The band gap in Cd₃PCl₃ amounts to 2.7 eV.

DyOCl possesses a band gap of around 5.72 eV.

Cs3Bi2Br4.48Cl4.52 is characterized by a band gap of approximately 2.78 eV.

With a band gap of around 2.37 eV, RbAuCl₄ is a semiconductor.